[experimental] Ba2Cu3(ClO2)2 (I4/mmm, roughly, at 6 K, by inelastic neutron scattering, on coaligned single crystals): highest magnon energy = 300 meV
[experimental] FeGe2 (I4/mcm, at the top of the dispersion along c, at 11 K, by inelastic neutron scattering): highest magnon energy = 400 meV
[experimental] Ca3MnZnO6 (R-3c, roughly, at 5 K, by inelastic neutron scattering, on a powder): highest magnon energy = 5 meV
[experimental] Ca2CuO2Cl2 (I4/mmm, at 15 K, by resonant inelastic x-ray scattering, on a single crystal): highest magnon energy = 320 meV